compound, source, heat capacity [J/(mol K)]
"PbS (Fm-3m, 298.15 K)", experimental, 49.5
"MnSe (Fm-3m, 298.15 K)", experimental, 51
"MoSi2 (I4/mmm, polycrystal, 295 K)", experimental, 66.93
"ZnS (P63mc, 298.15 K)", experimental, 45.9
"KGd(WO4)2 (C2/c, 300 K)", experimental, 251.2
"NbO (Pm-3m, 298.15 K)", experimental, 41.3
"HfC (Fm-3m, 298 K)", experimental, 38.1
"Mn (I-43m, 298.15 K)", experimental, 26.23
"CuF2 (P21/c, 298.15 K)", experimental, 65.49
"B4C (R-3m, 298.15 K)", experimental, 52.8
"InTe (I4/mcm, 298.15 K)", experimental, 50.68
"CaWO4 (I41/a, 298.15 K)", experimental, 114.1
"Ca5(PO4)3F (P63/m, 298.15 K)", experimental, 376
"Sn (Fd-3m, 298.15 K)", experimental, 25.8
"H3BO3 (P-1, 298.15 K)", experimental, 86.1
"NaCNO (R3m, 298 K)", experimental, 86.6
"Bi2O3 (P21/c, 298.15 K)", experimental, 114
"BaMn2P2 (I4/mmm, ThCr2Si2-type tetragonal, 291 K)", experimental, 122.7
"Na4NpO5 (I4/m, polycrystal, 298.15 K)", experimental, 219
"NH4Al(SO4)2 (P321, 298.15 K)", experimental, 226.4
"Pr (P63/mmc, polycrystal, 298.15 K)", experimental, 26.99
"K (Im-3m, 298.15 K)", experimental, 29.6
"CsBO2 (R-3c, 298.15 K)", experimental, 80.6
"Ca2SiO4 (Pnma, 298.15 K)", experimental, 126.9